Some typical values of the band gap are 3.3 eV for LaI3, 0 eV for Ir3La, 2.0 eV for LaTaON2 and 0 eV for LaNi2P2.